For Cs₂ZnGe₃Te₈, $E_g$ = 1.07 eV.

Pd1.25Te2 is a metallic conductor, and has no band gap.

Hg₃Te₂Cl₂ is characterized by a band gap of approximately 2.63 eV.

Pb0.975Na0.025Se0.5S0.25Te0.25 is a narrow-gap material with a band gap of approximately 0.28 eV.

Tl₅Te₃ has a band gap of 0 eV. It is a metal.

SmTe possesses a band gap of about 0.63 eV.